The band gap of GeIrZr is 0 eV, as it is metallic.

The band gap in LiGaGe2Se6 amounts to 2.64 eV.